The accepted value for the forbidden gap of Cu0.65Ga0.615Ge0.375S2 is 2.36 eV. The forbidden gap in In1.6Ga0.4HgSe4 amounts to 1.69 eV.